| Compound | Band gap (eV) |
|---|---|
| ZnCd₄Te₅ | 1.64 |
| Cd0.2945Hg0.7055Te | 0.22 |